antimony tetroxide (SbO2)
Band-gap energy: 3.26 eV

Sr3SbN
Band-gap energy: 1.15 eV

Ba2As1.25Sb0.75S5
Band-gap energy: 1.82 eV

GaAs0.2Sb0.8
Band-gap energy: 0.68 eV

InSb2Se4Br
Band-gap energy: 1.35 eV

Ce4Sb3
Band-gap energy: 0 eV